Table 1. Band gap of some solids
Material	Eg (eV)
La3Ga5.5Nb0.5O14	3.95
Nb3S4	0